Magnesium titanate has a 3.7 eV band gap. TiOsP is a metal (Eg = 0 eV). With a band gap of 1.63 eV, SrTiN₂ is a semiconductor. The band gap of Ti₃S is 0 eV, as it is metallic.